[lab-measured] CoS2 (Pa-3): unit cell = a = 5.64 Å, 14.95 Å³ per atom
[lab-measured] NbMo (Im-3m): unit cell = a = 3.204 Å